E_g(CsTl0.84Cl3) = 2.5 eV. It takes 0.4 eV to lift an electron across the band gap of TlBiS2. Tl2In2SeS3 is characterized by a band gap of about 2.19 eV. E_g(TlCl) = 3.2 eV.